Measured properties

formula, source, linear thermal expansion coefficient [10⁻⁶/K]
"Al2O3 (R-3c, in the basal plane, 300 K)", measured, 5.15
"C4H4N6O5 (P21/c, along b, 303 to 473 K)", measured, 68.2
"Ca5P3O12F (P63/m, powder, along c, 295 to 1173 K)", measured, 13
"BaRuO3 (P63/mmc, 6-layer polytype, powder, along c, 323 to 873 K)", measured, 12.3
"SrAl2(SiO4)2 (C2/c, 293 to 943 K)", measured, 5.63
"ScAlO3 (Pnma, powder, 283 to 1373 K)", measured, 9
"PbMoO4 (I41/a, powder, 298 to 1173 K)", measured, 18.7
"ThSiO4 (I41/amd, in the basal plane, 298 to 1173 K)", measured, 3.5
"Na3NpO4 (Fmmm, powder, 298 to 973 K)", measured, 20
"NbO (Pm-3m, 295 to 1123 K)", measured, 4.8
"Y2Si2O7 (C2/m, powder, along c, 298.15 to 1773.15 K)", measured, 1.41
"VB2 (P6/mmm, powder, in the basal plane, 300 K)", measured, 4.7